Measured properties

- Ca2CoWO6 (P21/c, powder): unit cell (experimental) a = 5.425 Å
- ZnH16C6N2Cl4O (P212121, 291 K): unit cell (experimental) a = 8.448 Å, b = 11.705 Å, c = 12.976 Å, 10.69 Å³ per atom
- Rh0.091Pt0.909 (Fm-3m): unit cell (experimental) a = 3.914 Å
- Ba2FeUO6 (Fm-3m): unit cell (experimental) a = 8.312 Å
- Ba2YReO6 (P21/c): unit cell (experimental) 14.68 Å³ per atom
- SbSO2F5 (P21/c): unit cell (experimental) 16.68 Å³ per atom
- C9H3F9N (P-1, 100 K): unit cell (experimental) 11.07 Å³ per atom
- C14H18Cl2N6O6Pd (P-1, 233 K): unit cell (experimental) 10.84 Å³ per atom
- La2SeO2 (P-3m1): unit cell (experimental) a = 4.07 Å, c = 7.124 Å, 20.44 Å³ per atom
- Sc6FeSb2 (P-62m): unit cell (experimental) a = 7.587 Å, c = 3.937 Å, 21.81 Å³ per atom
- Sr0.2Ca0.8RuO3 (Pnma): unit cell (experimental) a = 5.523 Å, b = 7.714 Å, c = 5.419 Å
- Ge2Sb2Se4Te1 (P-3m1, film): unit cell (experimental) a = 4.08 Å, c = 16.08 Å
- YO (Fm-3m, powder): unit cell (experimental) a = 4.878 Å
- CsC4O3N2H4I (P-1, 293 K): unit cell (experimental) 15.54 Å³ per atom
- YbNi2B2C (I4/mmm, body-centred tetragonal LuNi2B2C-type, 300 K): unit cell (experimental) a = 3.487 Å, c = 10.643 Å
- C6H7O2N4Cl (P21/c, 100 K): unit cell (experimental) 10.42 Å³ per atom
- Ir0.7Cu0.3O2 (P42/mnm): unit cell (experimental) a = 4.491 Å, c = 3.146 Å
- C11H11NO5Sr (P31, 293 K): unit cell (experimental) a = 10.62 Å, c = 9.842 Å, 11.05 Å³ per atom
- Nd2Zn15Ge2 (R-3m): unit cell (experimental) a = 9.057 Å, c = 13.262 Å, 16.53 Å³ per atom
- Lu (P63/mmc): unit cell (experimental) a = 3.503 Å
- SiO2 (P41212, 301 K): unit cell (experimental) a = 4.979 Å, c = 6.95 Å, 14.36 Å³ per atom
- C18H22N2O4 (P21/c, 295 K): unit cell (experimental) a = 5.43 Å, b = 20.718 Å, c = 15.481 Å
- KFeF3 (Pm-3m): unit cell (experimental) a = 4.12 Å, 13.98 Å³ per atom
- NaNd2IrO6 (P21/c): unit cell (experimental) 12.90 Å³ per atom
- H7C6IO3 (P21, 298 K): unit cell (experimental) 11.40 Å³ per atom
- Rb3GePSe7 (P-1, 293 K): unit cell (experimental) 32.03 Å³ per atom
- Rb2TbF6 (C2/c): unit cell (experimental) 16.17 Å³ per atom
- C (Fd-3m, 313 K): unit cell (experimental) a = 3.567 Å, 5.67 Å³ per atom
- Ce2CuBiS5 (Pnma): unit cell (experimental) a = 11.918 Å, b = 3.96 Å, c = 16.955 Å
- C10H10CoI (Cmcm, 150 K): unit cell (experimental) a = 11.524 Å, b = 9.41 Å, c = 9.133 Å, 11.25 Å³ per atom
- Y0.25Sc0.7Ni2 (Fd-3m, C15 cubic Laves (MgCu2 type)): unit cell (experimental) a = 6.98 Å
- LuHg (Pm-3m): unit cell (experimental) a = 3.607 Å, 23.46 Å³ per atom